Values from experiment

- Ca3Ge2P4 (P21/c): unit cell (measured) 22.60 Å³ per atom
- EuPb (P4/mmm): unit cell (measured) a = 3.695 Å, c = 4.586 Å, 31.31 Å³ per atom
- HoNbO4 (C2/c, powder): unit cell (measured) b = 10.957 Å
- NaSn2As2 (R-3m, powder, rhombohedral layered Zintl phase, hexagonal setting): unit cell (measured) a = 4 Å, c = 27.562 Å
- CaTiO3 (Pnma): unit cell (measured) a = 5.444 Å, b = 7.644 Å, c = 5.367 Å, 11.17 Å³ per atom
- RbSbS2 (P1): unit cell (measured) 29.52 Å³ per atom
- HoH9C4N2O8 (Pca21, 180 K): unit cell (measured) a = 18.221 Å, b = 6.575 Å, c = 7.585 Å, 9.47 Å³ per atom
- Fe0.933Si1.930Al0.070 (P4/mmm): unit cell (measured) a = 2.704 Å, c = 5.164 Å
- SrHo2CuO5 (Pnma): unit cell (measured) a = 12.037 Å, b = 5.59 Å, c = 7.102 Å, 13.27 Å³ per atom
- BaSi2 (P-3m1): unit cell (measured) a = 4.047 Å, c = 5.33 Å, 25.20 Å³ per atom
- Zn0.93Mn0.07Se (F-43m): unit cell (measured) a = 5.675 Å
- PbH4C4O6 (P212121, 295 K): unit cell (measured) a = 7.995 Å, b = 8.353 Å, c = 8.845 Å, 9.85 Å³ per atom
- H12PtC4SN2Cl2O2 (P21/c, 100 K): unit cell (measured) 11.20 Å³ per atom
- C2H7O3N7 (Fdd2, 293 K): unit cell (measured) a = 18.547 Å, b = 30.709 Å, c = 5.488 Å, 10.28 Å³ per atom
- K2CuP2O7 (Pnma, powder, orthorhombic Pbnm, Pbnm setting): unit cell (measured) a = 9.541 Å, b = 14.407 Å, c = 5.253 Å
- Ru (P63/mmc, polycrystal): unit cell (measured) a = 2.706 Å, c = 4.282 Å
- Pr5Ga3 (P4/ncc): unit cell (measured) a = 7.939 Å, c = 14.5 Å, 28.56 Å³ per atom
- TbSb (Fm-3m): unit cell (measured) a = 6.17 Å, 29.36 Å³ per atom
- Sc3InN (Pm-3m): unit cell (measured) a = 4.448 Å, 17.60 Å³ per atom
- Na0.96Rh0.96Ti1.04O4 (Pnma, 298 K): unit cell (measured) a = 9.17 Å, b = 2.947 Å, c = 10.797 Å
- C11H2Co2O9 (P-1, 120 K): unit cell (measured) 14.05 Å³ per atom
- Na3YCl6 (R-3): unit cell (measured) a = 6.973 Å, c = 18.684 Å
- K3LaP2S8 (P21/c, 168 K): unit cell (measured) 26.36 Å³ per atom
- Cd4SiS6 (Cc): unit cell (measured) a = 12.31 Å, b = 7.041 Å, c = 12.336 Å